| Compound | $E_g$ (eV) |
|---|---|
| V₅O₉ | 0.2 |
| PbVO₃Cl | 2.25 |
| ThSeO | 1.65 |
| Na₆Si₃S₈O | 3.57 |
| Ti(SnO₂)₂ | 1.5 |
| NbO₂ | 0.88 |